Values from experiment

By experiment, one obtains for YTmV2O8 (I41/amd) a unit cell of a = 7.09 Å, c = 6.27 Å.
Measurements on CsTaGeS5 (P-1) yield a unit cell of a = 7.01 Å, b = 7.2 Å, c = 9.27 Å.
Measurements on Au2HgP2 (Cmcm) yield a unit cell of a = 3.22 Å, b = 11.31 Å, c = 11.23 Å.
Measurements on C17H9O (C2, 296 K) yield a unit cell of 10.4 Å³ per atom.
Measurements on BH13C6NF3 (P212121, 143 K) yield a unit cell of a = 5.82 Å, b = 11.17 Å, c = 12.46 Å, 8.4 Å³ per atom.
Measurements on MnTlH2OF4 (C2/c) yield a unit cell of 12.7 Å³ per atom.
By experiment, one obtains for C23H6F10O2S2 (P-1, 293 K) a unit cell of a = 8.85 Å, b = 9.7 Å, c = 13.13 Å.
Measurements on KFeSO4F (Pna21, 295 K) yield a unit cell of a = 13.15 Å, b = 6.54 Å, c = 10.87 Å, 14.6 Å³ per atom.
By experiment, one obtains for SrGa2Ge2O8 (P21/c) a unit cell of 14.7 Å³ per atom.
Measurements on Yb3SnO (Pm-3m) yield a unit cell of a = 4.84 Å, 22.6 Å³ per atom.
Measurements on Si3MoPt2 (Pmc21, 293 K) yield a unit cell of a = 3.48 Å, b = 9.15 Å, c = 5.48 Å, 14.6 Å³ per atom.
Measurements on Cu2CoSnSSe3 (I-42m, stannite) yield a unit cell of a = 5.6 Å, c = 11.19 Å.
By experiment, one obtains for Zn0.7756Fe0.2244S (P63mc) a unit cell of a = 3.83 Å, c = 6.28 Å.
Measurements on CeCu2.2Si0.294Ge1.706 (I4/mmm, 1.6 K) yield a unit cell of a = 4.12 Å, c = 10.07 Å.
Measurements on Ta2CS2 (P-3m1) yield a unit cell of a = 3.27 Å, c = 8.54 Å.
Measurements on ThRh3 (Pm-3m) yield a unit cell of a = 4.15 Å, 17.8 Å³ per atom.
Measurements on LuPdBi (F-43m, powder, half-Heusler (MgAgAs type)) yield a unit cell of a = 6.57 Å.
Measurements on Ag0.905In0.095 (Fm-3m) yield a unit cell of a = 4.13 Å.
By experiment, one obtains for ZrSe3 (P21/m) a unit cell of 23.7 Å³ per atom.
Measurements on CsCe2Ag3Te5 (Cmcm, 295 K) yield a unit cell of a = 4.65 Å, b = 16.22 Å, c = 18.92 Å.
By experiment, one obtains for SrSi1.9646Ga0.0354 (P4132, 295 K) a unit cell of a = 6.54 Å.
By experiment, one obtains for BaAg2Sn2 (I4/mmm) a unit cell of a = 4.81 Å, c = 11.35 Å, 26.3 Å³ per atom.
By experiment, one obtains for ErH12C6NO9 (P21, 293 K) a unit cell of 9.4 Å³ per atom.
Measurements on As2Pd (Pa-3) yield a unit cell of a = 5.99 Å, 17.9 Å³ per atom.
Measurements on ZnSeO3 (Pbca) yield a unit cell of a = 6.22 Å, b = 11.98 Å, c = 7.19 Å, 13.4 Å³ per atom.
By experiment, one obtains for Mg0.95Fe0.05SiO3 (Pnma, 290 K) a unit cell of c = 4.78 Å.
Measurements on Nd2Mn3Cu9P7 (P-6, 173 K) yield a unit cell of a = 9.64 Å, c = 3.84 Å.
By experiment, one obtains for La2Au (Pnma, 295 K) a unit cell of a = 7.51 Å.
By experiment, one obtains for C18H19Cl2FeN6O3S2 (Cc, 293 K) a unit cell of 11.3 Å³ per atom.
By experiment, one obtains for LuNiAl4Ge2 (R-3m, powder, 295 K) a unit cell of a = 4.06 Å, c = 30.62 Å.
By experiment, one obtains for C5H16PO5N (P-1, 193 K) a unit cell of 8.5 Å³ per atom.
By experiment, one obtains for Fe3Pt2 (P4/mmm) a unit cell of c = 3.67 Å.